The band gap of Rb4GeP4Se12 is 2.0 eV.

RbCuZrS3 has a band gap of 1.44 eV.

For RbHfCuS3, Eg = 1.7 eV.

Consider RbAgSe4, which has a band gap of 1.58 eV.

RbPb2Cl2Br3 possesses a band gap of approximately 3.62 eV.

RbVO3 is characterized by a band gap of approximately 3.1 eV.